CsNiI₃
Bandgap: 1.47 eV

Sn0.97Ni0.03O2
Bandgap: 3.76 eV